Laboratory data

- ZrVAl (P63/mmc): unit cell (measured) c = 8.655 Å